Table 5. Bandgap of some solids
Material	Eg (eV)
TiRh	0
La2TiZnO6	3.9